CoTe6O13 (R-3, 298 K) by measurement -> unit cell a = 10.164 Å, c = 18.981 Å, 14.15 Å³ per atom
Mn4Ta2O9 (P-3c1, powder, trigonal corundum-derived, 298 K) by measurement -> unit cell a = 5.31 Å, c = 14.29 Å
Tm2S3 (Ia-3) by measurement -> unit cell a = 12.489 Å, 24.35 Å³ per atom
SbMoOF9 (P21/c) by measurement -> unit cell 15.52 Å³ per atom
SrTi0.9998Nb0.0002O3 (Pm-3m, 297 K) by measurement -> unit cell a = 3.905 Å
AgCSO3F3 (R-3, 100 K) by measurement -> unit cell a = 5.312 Å, c = 32.66 Å, 14.78 Å³ per atom
C11H9N2O2 (P-1, 296 K) by measurement -> unit cell 9.47 Å³ per atom
Gd2NiSi3 (P6/mmm, 295 K) by measurement -> unit cell a = 3.983 Å, c = 4.098 Å